Sm(FeGe)2 is a metal, with no band gap. Fe10Ti10O35 is characterized by a band gap of around 2.5 eV.